Li0.9Zn0.1Ge1.9Ga0.1N3 has a 3.72 eV bandgap. The bandgap is 3.57 eV in LiGaSe2, against 3.54 eV in LiBa2GaS4. Cu0.735Ga0.71Ge0.285S2 is a semiconductor whose bandgap is 2.11 eV.